Some typical values of the forbidden gap are 0 eV for PtSn and 0 eV for Tl₂Pt₃.